Experimental results

Y3Al5O12 (Ia-3d, 295 K) by measurement -> thermal conductivity 10.3 W/(m K)
Ge (Fd-3m, 300 K) by measurement -> thermal conductivity 58 W/(m K)
Cd0.04Zn0.96Te (F-43m, 295 K) by measurement -> thermal conductivity 7.294 W/(m K)
SrTiO3 (Pm-3m, 300 K) by measurement -> thermal conductivity 11 W/(m K)